Eg(ScNbO4) = 4.8 eV.

With a band gap of around 3.6 eV, Ba2CaWO6 is a wide-gap material.

Bi12SiO20's band gap is 3.25 eV.

LiB3O5 is an insulator with a band gap of around 7.78 eV.

ErMnO3 is a semiconductor. Its band gap is 1.6 eV.

LaCoPO has a band gap of 0 eV. It is a metal.

The accepted value for the band gap of EuC4O4 is 2.64 eV.

The valence and conduction bands of Pb2MoO5 are separated by around 4.25 eV.

LaHfO2N is a wide-gap material whose band gap is about 3.35 eV.

CdO possesses a band gap of 0.84 eV.